| Compound | Forbidden gap (eV) |
|---|---|
| BiOBr0.625I0.375 | 1.84 |
| copper(I) bromide (CuBr) | 2.99 |
| niobium pentabromide (NbBr5) | 2.0 |
| BiI0.3Br0.7 | 0.2 |